The conduction band of Ag2GeS3 lies around 1.98 eV above its valence band.

Cs4GeP4Se12 possesses a gap of about 2.0 eV.

With a gap of 1.37 eV, Cu7GeSe5I is a semiconductor.

For CeNiGe3, the gap is zero.